Band gap
- Cs2TeI6: 1.5 eV
- K2ZnTe2: 3.0 eV
- Hg3Te2UCl6: 2.6 eV
- BeTe: 2.8 eV
- Cd0.9716Zn0.0284Te: 1.53 eV
- Bi2TeSe2: 0.25 eV
- Cs2TeBr4I2: 1.73 eV
- Cd0.245Hg0.755Te: 0.14 eV
- MoH2Te2O8: 3.39 eV
- Ga2Se0.3Te2.7: 1.15 eV